How wide is the gap in FeGa2.634Al0.366? It's 0.4 eV. GdAlO₃ is known to have a gap of around 7.08 eV. For CuAl0.5Ga0.5Se2, the gap is 2.21 eV. CeCu₃Al₂ is metallic, so its gap is 0 eV. For Ta₂Al, the gap is zero. NiAl₃ is a metal ($E_g$ = 0 eV). YV₂Al₂₀ has a gap of 0 eV. It is a metal. What is the gap of MnAlGe? It has none, as it is a metal. Si₄Al₂O₂N₆ ($E_g$ = 6.2 eV) is an insulator. TiNi₂Al is a metallic conductor, and has no gap.